| Crystal | Gap (eV) |
|---|---|
| In2Ge2O7 | 4.43 |
| GeO2 (rutile) | 4.68 |
| V3Ge | 0 |
| GeAs | 0.8 |